Table 4. Band gap of some solids
Material	$E_g$ (eV)
C (diamond)	5.47
C₄H₁₉Cs₁₉Hg₇N₄Se₁₉	2.1
C₁₆H₂₂Cl₆F₂N₂Sn	4.24
lanthanum dicarbide (LaC₂)	0